Measured properties

| compound | value [meV/atom], measured |
|---|---|
| Cu (Fm-3m, 720 K): Enthalpy of mixing of the disordered fcc Cu-Au solid solution with 25 at.% Au at 720 K, per atom of alloy, relative to pure solid Cu and Au; negative is exothermic | -46 |